Lead(II) selenide exhibits a band gap of approximately 0.27 eV. Se0.5Te0.5 exhibits a band gap of approximately 0.75 eV. AgAlSnSe4 has a band gap of around 1.85 eV. With a band gap of about 1.99 eV, In0.4Ga1.6HgSe4 is a semiconductor. Another example is CsSmGeSe4, with a band gap of about 2.2 eV. The band gap in SnS0.4Se1.6 amounts to around 1.41 eV. For Na2MnGe2Se6, $E_g$ = 1.93 eV. Nb3Se12I and La4Se3O4 have band gaps of 0.2 and 1.89 eV, respectively. Li2ZnSnSe4 is a semiconductor whose band gap is 2.0 eV.